Table 7. Band gap of some solids
Material	Eg (eV)
LaNi2Ge2	0
LaZn	0
LaPdSi3	0
CaLa4Ti4O15	3.79